{"formula": "V2O3 (R-3c, powder): Approximate critical fraction of V replaced by Ti in V2O3 above which the antiferromagnetic insulating ground state gives way, discontinuously, to a metallic spin-density-wave antiferromagnet", "source": "experimental", "value [fraction of V sites]": 0.05}